Values from experiment

Task: give the experimental result for YTiO3 (Pnma).
Answer: saturation moment per atom 0.17 μB

Q: What saturation moment per atom has been measured for MnFe1.6Co0.4Si (Fm-3m, 100 K)?
A: 0.9 μB.

Q: What saturation moment per atom has been measured for YCo3 (R-3m, polycrystal, 4.2 K)?
A: 0.31 μB.

Task: give the experimental result for Mn0.9667Ga0.3333 (P21/m, 5 K).
Answer: saturation moment per atom 0.21 μB